CuTe2Cl is a semiconductor. Its band gap is 1.2 eV. The band gap in BiSCl amounts to 1.89 eV. SmOCl has a 4.74 eV band gap. The valence and conduction bands of Cd2P3Cl are separated by about 1.87 eV. The band gap in Ba0.999Eu0.001ClI amounts to around 6.26 eV. Consider BaBiClO2, which has a band gap of 3.71 eV.